Some typical values of the band gap are 0 eV for iridium trisilicide, 0 eV for CaIr₂, 1.49 eV for iridium(III) iodide and 0 eV for Zr₃Ir.